Ca₂Os₂O₇ has a 0.24 eV band gap. Consider CsB₃O₅, which has a band gap of around 7.42 eV. The band gap of Sr2Ni0.6Zn0.4TeO6 is 3.8 eV. Eg(ZnTa₂O₆) = 4.36 eV. Consider Cd₂GeO₄, which has a band gap of 3.15 eV. With a band gap of 1.75 eV, Mn₂V₂O₇ is a semiconductor. Sr₂CdTeO₆ has a 3.8 eV band gap. For NdO, the band gap is zero. LaOBiS₂ is characterized by a band gap of around 1.0 eV. PbSbO₂I has a 2.48 eV band gap.